The band gap of Pb9Sb22S42 (1.48 eV) is narrower than that of PbO (tetragonal) (1.9 eV).